Band gap
- UFe2Si2: 0 eV
- GeV4S8 (F-43m): 0.3 eV